ZnCu1.6Ag0.4SnSe4 has a bandgap of about 0.95 eV. Cu3AsS4 is a semiconductor with a bandgap of around 1.24 eV. The accepted value for the bandgap of Sr2ScO3CuS is approximately 3.17 eV. CuNb3O8 is characterized by a bandgap of about 1.3 eV. SnCu5 has no bandgap: it is a metal. EuCuAs is a metal, with no bandgap. What is the bandgap of CuAlBr2Cl2? It is about 4.39 eV. CuY is a metallic conductor, and has no bandgap. Cu0.75Ag0.2InTe2 is a semiconductor. Its bandgap is about 0.93 eV. Cupric selenite (CuSeO3) is known to have a bandgap of approximately 3.9 eV.